Measured properties

formula	value (experimental) [ratio]
Cu (Fm-3m): Maximum anisotropy of the surface free energy of Cu: ratio of the highest to the lowest surface energy over all face orientations, from the equilibrium shape of annealed crystallites	1.02